Task: give the experimental result for NaSrCrF6 (P21/c).
Answer: unit cell 13.8 Å³ per atom

Task: give the experimental result for UO3 (P212121).
Answer: unit cell c = 7.51 Å

Task: give the experimental result for NaCO2 (P21/c, 295 K).
Answer: unit cell 11.9 Å³ per atom

Q: What unit cell has been measured for C6H2BBrCl2 (C2/c, 173 K)?
A: 15.1 Å³ per atom.

Task: give the experimental result for TiO2 (P42/mnm).
Answer: unit cell a = 4.59 Å, c = 2.96 Å, 10.4 Å³ per atom

Task: give the experimental result for C18H15Cl6NO5 (P1, 298 K).
Answer: unit cell 11.9 Å³ per atom

Q: What unit cell has been measured for Zn2AsHO5 (Pnnm)?
A: a = 8.34 Å, b = 8.57 Å, c = 6.08 Å.

Q: What unit cell has been measured for C14H8S2 (P21/c, 100 K)?
A: a = 11.8 Å, b = 5.86 Å, c = 7.93 Å.

Task: give the experimental result for NaOsO3 (Pnma, orthorhombic perovskite, Pbnm setting).
Answer: unit cell a = 5.34 Å, b = 5.38 Å, c = 7.58 Å

Q: What unit cell has been measured for GdAl3Pb2O8 (Pn-3m)?
A: a = 9.44 Å, 15.0 Å³ per atom.

Q: What unit cell has been measured for MgB7 (Imma, 293 K)?
A: a = 5.98 Å, b = 10.48 Å, c = 8.12 Å, 8.0 Å³ per atom.

Q: What unit cell has been measured for BaMnF4 (Cmc21)?
A: c = 5.98 Å.

Q: What unit cell has been measured for YbMg2Bi2 (P-3m1, powder, trigonal CaAl2Si2-type, 300 K)?
A: a = 4.73 Å, c = 7.65 Å.

Task: give the experimental result for N3H5O3 (P21/c, 120 K).
Answer: unit cell 8.3 Å³ per atom

Q: What unit cell has been measured for C8H16Cl2CuHg2N8 (P-1, 293 K)?
A: 12.4 Å³ per atom.

Q: What unit cell has been measured for Ti4.944Si2.824Al0.232 (P63/mcm)?
A: a = 7.45 Å, c = 5.15 Å.

Task: give the experimental result for BaZn2Si2O7 (Cmc21).
Answer: unit cell a = 13.03 Å, b = 7.62 Å, c = 6.74 Å, 13.9 Å³ per atom

Task: give the experimental result for Dy0.5Y0.5MnO3 (P63cm, hexagonal manganite, 300 K).
Answer: unit cell a = 6.16 Å, c = 11.45 Å

Task: give the experimental result for BaMoO4 (I41/a, powder, scheelite, tetragonal, 300 K).
Answer: unit cell a = 5.58 Å, c = 12.82 Å

Q: What unit cell has been measured for CuPt7 (Fm-3m)?
A: a = 7.79 Å, 14.8 Å³ per atom.

Task: give the experimental result for Al2VFe5 (Fm-3m, 50 K).
Answer: unit cell a = 5.76 Å

Q: What unit cell has been measured for ScF3 (P6/mmm, 305 K)?
A: a = 7.82 Å, c = 4.01 Å, 17.7 Å³ per atom.

Task: give the experimental result for ZnH8O4F2 (Pca21).
Answer: unit cell a = 12.63 Å, b = 5.29 Å, c = 7.54 Å, 8.4 Å³ per atom

Task: give the experimental result for C9H8O3 (P-1, 223 K).
Answer: unit cell 9.6 Å³ per atom

Q: What unit cell has been measured for PrCuSb2 (P4/nmm)?
A: a = 4.31 Å, c = 10.16 Å.

Task: give the experimental result for Gd6FeBi2 (P-62m, 135 K).
Answer: unit cell a = 8.33 Å, c = 4.23 Å, 28.3 Å³ per atom

Task: give the experimental result for PbIF (P4/nmm).
Answer: unit cell a = 4.23 Å, c = 8.77 Å

Q: What unit cell has been measured for KO2 (I4/mmm)?
A: a = 4.03 Å, c = 6.7 Å.

Task: give the experimental result for CuAl2O4 (Fd-3m, powder, 300 K).
Answer: unit cell a = 8.08 Å

Task: give the experimental result for MgTa2O6 (P42/mnm).
Answer: unit cell a = 4.72 Å, c = 9.2 Å, 11.4 Å³ per atom

Task: give the experimental result for Ba2Cu(BO3)2 (Pnma).
Answer: unit cell c = 13.89 Å

Task: give the experimental result for Sr2ScO3CuSe (P4/nmm, powder).
Answer: unit cell a = 4.08 Å